| Compound | Band gap (eV) |
|---|---|
| Sr2FeMoO6 | 0 |
| CuCrO2 | 3.2 |
| Eu2O3 | 4.3 |
| SbNbO4 | 3.1 |
| La3NbO7 | 3.9 |
| Sc2O3 | 6.0 |